Sc6NiTe2 is metallic, so its band gap is 0 eV.

LaNi2 is a metal ($E_g$ = 0 eV).

Nickel thiophosphate ($E_g$ = 1.6 eV) is a semiconductor.

$E_g$(MgTi(NiSb)2) = 0.22 eV.

K(NiSe)2 is a metal, with no band gap.

For LuNi4P2, the band gap is zero.

How wide is the band gap in CsNiI3? It's about 1.47 eV.

The band gap of dinickel phosphide is 0 eV, as it is metallic.

CeAl4Ni has a band gap of 0 eV. It is a metal.

Nickel monosulfide (NiS) is a narrow-gap material. Its band gap is approximately 0.15 eV.